K4Nb6O17 is a wide-gap material. Its band gap is about 3.3 eV.

For CuNb2O6, E_g = 1.9 eV.

NbTe2 is a metallic conductor, and has no band gap.

For NbO, the band gap is zero.